EuCo2As2 (I4/mmm, powder, ThCr2Si2 type to collapsed structure, 300 K): second-order structural collapse, from Eu valence inflection | lab-measured | value 4.6 GPa